| Crystal | E_g (eV) |
|---|---|
| CuInSnSe₄ | 0.71 |
| K₂TiCu₂S₄ | 2.04 |